Take the band gap of LaMnO3 to be around 1.1 eV.

It takes 8.0 eV to lift an electron across the band gap of KClO3.

Rb3Na(MoO4)2 is a wide-gap material whose band gap is approximately 4.84 eV.

For Dy2O3, the band gap is about 5.0 eV.

K3Ta3Si2O13 has a band gap of approximately 4.1 eV.

MnCr2O4 is characterized by a band gap of 2.5 eV.